Measured properties

By experiment, one obtains for MnNb3S6 (P6322) a Curie temperature of 40 K.
Measurements on Ni2MnSn (Fm-3m, roughly, of the Mn moments, by SQUID magnetometry, on a polycrystal, for Mn) yield a Curie temperature of 340 K.
Measurements on Mn3SnC (Pm-3m, roughly, where antiferromagnetic order sets in too, by magnetisation, on a polycrystal) yield a Curie temperature of 279 K.
By experiment, one obtains for Gd(Co2B)6 (R-3m) a Curie temperature of 163 K.